CeScO₃
Band gap: 2.91 eV

CePt₃Si
Band gap: 0 eV

CeNi
Band gap: 0 eV

CeCoSi
Band gap: 0 eV

Ce₇Ni₃
Band gap: 0 eV

CeMg
Band gap: 0 eV

Ce₃Al₁₁
Band gap: 0 eV

Ce₃Cl(SiS₄)₂
Band gap: 2.77 eV

Ce₅Rh₄
Band gap: 0 eV

CeAl₂
Band gap: 0 eV